Ga2.25As0.75Se2.25's bandgap is approximately 1.7 eV.

Mn2Ga has a bandgap of 0 eV. It is a metal.

The accepted value for the bandgap of Ga0.6In0.4As is 0.9 eV.

Eg(Cu0.735Ga0.71Ge0.285S2) = 2.11 eV.

For Eu2Ga3Ir, the bandgap is zero.

PbGa4S7 is characterized by a bandgap of 3.08 eV.